For Rb7NbAs4, $E_g$ = 1.8 eV.

The accepted value for the band gap of Rb2Gd4Cu4S9 is 1.94 eV.